Experimental results

compound	value (measured) [eV]
In2O3 (R-3c, film, (0001) face, 300 K): Band bending at the (0001) surface of corundum-type In2O3 relative to the film's interior (positive = downward, electron accumulation; +/-0.16 eV). Approximate, since the bulk Fermi level was found with the effective mass of cubic In2O3	0.46
CdSe (P63mc, film): Room-temperature direct band gap of CdSe in the zinc-blende phase instead of wurtzite (absolute value, +/- 0.02 eV)	1.69
CdO (Fm-3m, film, 295 K): Bowing parameter b of the direct optical gap of rocksalt Cd1-xMgxO, fitted for x = 0 to 0.55 as Eg = (1-x)(2.3 eV) + x(6 eV) - b x(1-x); the gap rises with Mg, and positive b puts it below the straight line	2.94
TiCdO3 (R-3, powder): Band gap of CdTiO3 after conversion from ilmenite (R-3) to orthorhombic perovskite (Pnma, reported as Pbnm); the gap itself, not a difference. It is lower than the 2.9 eV of the ilmenite form in the same study	2.8
BN (P-6m2, film): Depth of the sulfur donor level (S on the N site) below the conduction band minimum of multilayer hexagonal BN, taken as the activation energy of the resistance	0.349
InCuTe2 (I-42d, 80 K): Band-gap bowing parameter b of CuAlxIn1-xTe2 at 80 K over x = 0 to 1, the x^2 coefficient in Eg = 1.00 + 0.74x + b x^2 eV (positive means the gap lies below the straight line between CuInTe2 and CuAlTe2)	0.44
LiNbO3 (R3c): Direct transition energy of In-doped LiNbO3, lower end of the 3.9-4.0 eV range found for In contents up to 4 mol%, up from 3.8 eV in undoped LiNbO3 (In thought to sit on Li sites)	3.9
Si (Fd-3m): Donor level of dilute interstitial (not substitutional) Mo in silicon, height above the valence band edge, by DLTS and optical DLTS	0.31